La3LuSe6
Band gap: 1.26 eV

PbTe0.55Se0.35S0.1
Band gap: 0.32 eV

CdIn2Se4 (α)
Band gap: 1.51 eV

Cs4HgSe4HO0.5
Band gap: 1.7 eV